For KHfCuSe₃, the energy gap is 1.3 eV. FeSe₂ possesses an energy gap of 0.9 eV. For Pb₇Bi₄Se₁₃, Eg = 0.29 eV. Li₂CdGeSe₄ is known to have an energy gap of 2.5 eV. The conduction band of K₄GeSe₄ lies 2.46 eV above its valence band. Consider NaInS1.5Se0.5, which has an energy gap of 2.89 eV. Take the energy gap of In₂Se₃ (R3m) to be 1.35 eV. The valence and conduction bands of CdTl₂Se₄ are separated by 0.84 eV. Pb₂VO₂(SeO₃)₂Cl is characterized by an energy gap of around 2.41 eV. The valence and conduction bands of GaSe are separated by 2.05 eV.